Calcium diphosphate (Ca2P2O7) ($E_g$ = 8.3 eV) is an insulator. The conduction band of Na3InP2 lies 1.37 eV above its valence band. What is the band gap of boron monophosphide? It is 2.0 eV. The band gap of TlSbP2Se6 is 1.68 eV. SnP2S6's band gap is 2.3 eV. For Pd5P2, the band gap is zero. V3PN is a metallic conductor, and has no band gap. For GaAs0.6P0.4, the band gap is 1.91 eV. Zn2PN3 has a band gap of about 3.7 eV. The accepted value for the band gap of cadmium diphosphide is approximately 2.02 eV.